{"formula": "P (Cmce, film): Rise of the B2g Raman frequency of an ultrathin black phosphorus flake per 1% of in-plane biaxial compression, measured at 0.2% compressive strain (positive means the mode stiffens under compression)", "source": "measured", "value [cm-1/%]": 15.3}
{"formula": "C (P63/mmc, few layer, 2 layers, Bernal (AB) stacked bilayer): 2D peak average shift per percent equibiaxial strain (strain, not pressure, coefficient)", "source": "measured", "value [cm-1/%]": -154.3}